Hg3S2I2
Forbidden gap: 2.25 eV

C18H42Bi2I9N3
Forbidden gap: 2.02 eV

BiSI
Forbidden gap: 1.63 eV

KIO3
Forbidden gap: 4.02 eV

Tl4PbI6
Forbidden gap: 2.35 eV

Sc(IO3)3
Forbidden gap: 4.52 eV

(TaSe4)2I
Forbidden gap: 0.26 eV

Sn2SbS1.5Se0.5I3
Forbidden gap: 1.55 eV

Hg3AsSe4I
Forbidden gap: 2.13 eV

Hg3Te2I2
Forbidden gap: 1.93 eV